Fe₂Ge₂La is a metal ($E_g$ = 0 eV).

The accepted value for the forbidden gap of LaZn₃P₃ is 0.4 eV.